SnS1.62Se0.38
Bandgap: 1.79 eV

thallium monosulfide (TlS)
Bandgap: 0.9 eV

Tl₂Hg₃S₄
Bandgap: 2.05 eV

Mn₂As₄H₃₂S₁₆N₈
Bandgap: 2.31 eV

Cu₃TbS₃
Bandgap: 1.62 eV

GdMo₆S₈
Bandgap: 0 eV

Cu₂SiS₃
Bandgap: 2.56 eV

thallium antimony sulfide
Bandgap: 1.56 eV

Sr₂InO₃CuS
Bandgap: 2.29 eV

Bi2Te1.6S1.4
Bandgap: 0.2 eV